For GeTe, $E_g$ = 0.7 eV. Another example is MgGeO3, with a band gap of around 5.68 eV.